Gap
- CdYb2S4: 2.5 eV
- PdSSe: 0.65 eV
- AgInS2 (chalcopyrite): 1.9 eV
- LaS: 0 eV